Laboratory data

compound & method & ordered moment [μB] \\
\hline
Fe2TeO6 (P42/mnm, powder, for Fe, 3 K) & experiment & 4.35 \\
MnNi0.03Cu0.97Sb (F-43m, for Mn, 5 K) & experiment & 3.14 \\
Sr2FeClO3 (P4/nmm, powder, for Fe, 4 K) & experiment & 3.929 \\
CeRu2Ge2 (I4/mmm, for Ce) & experiment & 1.96 \\